Measured properties

TiB2 (P6/mmm): Linear rise of electrical resistivity per kelvin of heating (up to 800 K) while held under a pressure of 3.2 GPa (positive: resistivity rises with temperature; uncertainty 5) | measured | value 46 nOhm cm/K